| Crystal | Band gap (eV) |
|---|---|
| Be0.6Zn0.4O | 5.01 |
| BeAl2O4 | 9.0 |
| Be13Eu | 0 |
| Be3Al2Si6O18 | 8.9 |